Zirconium triselenide (ZrSe₃) is a semiconductor. Its forbidden gap is around 1.1 eV. It takes approximately 1.8 eV to lift an electron across the forbidden gap of Se (hexagonal). The conduction band of Nd₄Se₃O₄ lies about 1.87 eV above its valence band. La₄Se₃O₄ exhibits a forbidden gap of around 1.89 eV. Copper diselenide is a metallic conductor, and has no forbidden gap. Take the forbidden gap of CdTl₂Se₄ to be about 0.84 eV. With a forbidden gap of around 2.11 eV, EuAgSeF is a semiconductor. How wide is the forbidden gap in NaAsSe₂? It's 1.87 eV. CuInS1.2Se0.8 has a wider forbidden gap (1.16 eV) than CuInSnSe₄ (0.71 eV).